Nb0.34Ta0.66 (Im-3m) | lab-measured | unit cell a = 3.308 Å
C6H10Cl4N4Pt (P-1, powder, 293 K) | lab-measured | unit cell a = 7.022 Å